Band gap
- BaNb₂O₆: 3.77 eV
- BaZr0.8Sn0.2O3: 4.5 eV